Ce(AgGe)2 has a band gap of 0 eV. It is a metal.

What is the band gap of Ce3Sn? It has none, as it is a metal.

CeCoGe3 is a metal ($E_g$ = 0 eV).

Ce2SiS5 is a semiconductor. Its band gap is about 2.34 eV.

The band gap of cerium diantimonide (CeSb2) is 0 eV, as it is metallic.

Ce3PtIn11 is metallic, so its band gap is 0 eV.

Cu2CeSe3 possesses a band gap of approximately 0.22 eV.

CeAu2Si2 is a metal ($E_g$ = 0 eV).

The band gap in cerium(III) telluride (Ce2Te3) amounts to 1.2 eV.

What is the band gap of Cs2NaLu0.995Ce0.005Br6? It is 6.46 eV.